What is the bandgap of Li5AlSe4? It is 3.65 eV.

K3AgSn3Se8 has a bandgap of 1.8 eV.

PtBiSe has a bandgap of 0 eV. It is a metal.

Another example is Sr4V2(Se2O7)3, with a bandgap of about 2.66 eV.

The accepted value for the bandgap of Rb4Pb(PSe4)2 is 2.22 eV.

With a bandgap of 1.71 eV, SnS1.2Se0.8 is a semiconductor.

Cu3NbS3.4Se0.6 has a 2.44 eV bandgap.

Take the bandgap of K0.8Fe1.6Se2 to be around 0.5 eV.

Sb2Se3 has a 1.2 eV bandgap.

For Sr2InO3CuSe, E_g = 1.88 eV.